As measured, Cu5B2Pd5 (F-43m, 293 K) is found to have a unit cell of a = 10.527 Å, 12.15 Å³ per atom.
As measured, TiN (Fm-3m, rock salt, 300 K) is found to have a unit cell of a = 4.24 Å.
As measured, C6H11SeSi (P-1, 200 K) is found to have a unit cell of 11.21 Å³ per atom.
TaSSe (P63/mmc) was studied experimentally, and its unit cell equals a = 3.37 Å, c = 12.38 Å.
CaF2 (Fm-3m) was studied experimentally, and its unit cell equals a = 5.462 Å, 13.58 Å³ per atom.
Nd0.136Zr1.864Sb (I4/mmm) was studied experimentally, and its unit cell equals a = 4.143 Å, c = 15.885 Å.
C3H4N2O (P212121, 173 K) was studied experimentally, and its unit cell equals c = 9.306 Å.
As measured, Ni0.3Co0.7O (Fm-3m) is found to have a unit cell of a = 4.23 Å.
As measured, SrCr2O7 (P42/nmc) is found to have a unit cell of a = 11.193 Å, c = 9.48 Å, 14.85 Å³ per atom.
As measured, CaTi2O4 (Cmcm) is found to have a unit cell of a = 3.136 Å, b = 9.727 Å, c = 9.976 Å, 10.87 Å³ per atom.
As measured, Co3Sn2S2 (R-3m, powder) is found to have a unit cell of a = 5.372 Å, c = 13.197 Å.
CuCrO4 (Cmcm, powder, CrVO4 structure type, orthorhombic, Cmcm setting, 300 K) was studied experimentally, and its unit cell equals a = 5.439 Å, b = 8.972 Å, c = 5.89 Å.